Table 4. Energy gap of some solids
Material	E_g (eV)
AlFe	0
CFe2Si2Y2	0
Ba3Fe2O5Cu2S2	1.03
Fe10Ti10O35	2.5
Fe2B2O5	3.6
FeB	0
Fe	0
FeB4	0
LaFeSiH	0
CdFe2O4	2.3